With a forbidden gap of about 5.05 eV, Si3N4 is an insulator. The forbidden gap in Mg0.375Mn0.625GeN2 amounts to approximately 2.7 eV.